Laboratory data

When YCoGa5 (P4/mmm, HoCoGa5-type tetragonal, 296 K) is measured, the unit cell is a = 4.213 Å, c = 6.793 Å. Researchers measured Mn0.3Al0.7Ni3 (Pm-3m) and found that its unit cell is a = 3.577 Å. When Dy2V2O7 (Fd-3m) is measured, the unit cell is a = 10.039 Å. When C4F12P2 (P-1, 173 K) is measured, the unit cell is a = 5.297 Å, b = 6.816 Å, c = 8.028 Å. When CaPtSi3 (I4mm, powder, tetragonal, noncentrosymmetric CeRhSi3 type, 100 K) is measured, the unit cell is a = 4.199 Å, c = 9.811 Å. Researchers measured SmRh (Pm-3m) and found that its unit cell is a = 3.466 Å, 20.82 Å³ per atom. Researchers measured Na3V(PO4)2 (C2/c, powder) and found that its unit cell is a = 9.091 Å, b = 5.035 Å, c = 13.862 Å. When CaCO3 (P-1, 295 K) is measured, the unit cell is 12.03 Å³ per atom. When Tl2O3 (Ia-3) is measured, the unit cell is a = 10.534 Å, 14.61 Å³ per atom. Researchers measured FeHg2C4Br2O4 (Fdd2) and found that its unit cell is a = 13.65 Å, b = 24.84 Å, c = 12.91 Å, 21.04 Å³ per atom. Researchers measured Ba2Cd(BO2)6 (R-3) and found that its unit cell is a = 7.143 Å, c = 17.405 Å. When MgSiP2 (I-42d) is measured, the unit cell is a = 5.721 Å. Researchers measured CrB2 (P6/mmm) and found that its unit cell is a = 2.97 Å, c = 3.07 Å, 7.82 Å³ per atom. When KB21H18 (C2) is measured, the unit cell is 9.38 Å³ per atom. When NaFe0.5Ti1.5O4 (Pnma, 298 K) is measured, the unit cell is a = 9.217 Å, b = 2.966 Å, c = 10.767 Å. Researchers measured Bi0.3Sb1.7Te3 (R-3m) and found that its unit cell is a = 4.285 Å, c = 30.472 Å. When LaBiPd (F-43m) is measured, the unit cell is a = 6.82 Å. When Ti0.24V0.17Zr0.17Mn0.17Co0.17Fe0.08 (P63/mmc, hexagonal C14 Laves phase) is measured, the unit cell is a = 5.014 Å, c = 8.176 Å. Researchers measured CeH10C2Cl3O3 (P-1, 150 K) and found that its unit cell is 12.06 Å³ per atom. When Pd3Au (Fm-3m) is measured, the unit cell is a = 3.939 Å. When NaAg3S2 (Fd-3m) is measured, the unit cell is a = 12.358 Å, 19.66 Å³ per atom. Researchers measured Gd3Al19Ni5 (Cmcm) and found that its unit cell is a = 4.089 Å, b = 15.993 Å, c = 27.092 Å, 16.41 Å³ per atom. When NdBPt3 (P4mm) is measured, the unit cell is a = 3.989 Å, c = 5.048 Å, 16.06 Å³ per atom. Researchers measured Na2AlSi3HO9 (P-1) and found that its unit cell is 12.48 Å³ per atom.